Energy gap
- TlFeSe2: 0.68 eV
- AuTl: 0 eV
- TmIn3: 0 eV
- TmMo6Se8: 0 eV